compound, source, highest zone-centre phonon [cm⁻¹]
"Si0.29Ge0.71 (Fd-3m, 295 K)", measured, 474
"GaAs (F-43m, zinc blende, 300 K)", measured, 268
"PtSb2 (Pa-3, 295 K)", measured, 202
"Mg(OH)2 (P-3m1, powder, brucite)", measured, 3696
"LiBr0.4Cl0.6 (Fm-3m, film, 295 K)", measured, 181
"Mg2Sn (Fm-3m, ceramic, antifluorite, 300 K)", measured, 221
"BN (R3m, powder, rhombohedral, ABC stacking)", measured, 1366
"RuO2 (P42/mnm, powder, rutile, 300 K)", measured, 716
PrMnO3 (Pnma), measured, 606.7
CaUO4 (R-3m), measured, 696
"EuTe (Fm-3m, at 5 K, by far-infrared transmission, on a film)", measured, 110
"Ba3Nb2ZnO9 (P-3m1, powder, 295 K)", measured, 783.7
"Cs2In2Cl6 (I4/m, charge-ordered distorted double perovskite, 295 K)", measured, 279
YVO4 (I41/a), measured, 829
GaAs0.565P0.435 (F-43m), measured, 362
TbAsO4 (I41/amd), measured, 888
"Lu2Mn2O7 (Fd-3m, powder)", measured, 598
"In0.33Ga0.67As (F-43m, 295 K)", measured, 261
"Na3SbS3 (P213, powder)", measured, 334
"Ag2O (Pn-3m, powder, 300 K)", measured, 540
SrWO4 (I41/a), measured, 921
CoSb3 (Im-3), measured, 275
"Sn (Fd-3m, film, alpha (diamond cubic), 300 K)", measured, 196.7
"CuAlO2 (R-3m, powder, delafossite 3R, 300 K)", measured, 773
"Eu2Ir2O7 (Fd-3m, ceramic, pyrochlore)", measured, 678.4
"La2MgTiO6 (P21/c, powder)", measured, 722.2
NaF (Fm-3m), measured, 250.5
In0.6Ga0.4As (F-43m), measured, 255
"Na2WO4 (Fd-3m, powder, cubic spinel, 300 K)", measured, 925
"KCuC2 (P42/mmc, powder)", measured, 1959
Fe4CoCuO8 (Fd-3m), measured, 702
"LiBr (Fm-3m, film)", measured, 170